Experimental results

- Ba3Ge16Ir4 (I4/mmm, by magnetisation, on a polycrystal): superconducting temperature (experimental) 5.7 K